For BaHgSnS₄, the band gap is about 2.77 eV. Another example is Ba₂As₂S₅, with a band gap of 2.02 eV. CrSBr has a 1.5 eV band gap. CuCr₂S₄ is a metal (E_g = 0 eV). The band gap of CdS (wurtzite) is around 2.42 eV. BaSnS₂ is a semiconductor with a band gap of 2.4 eV.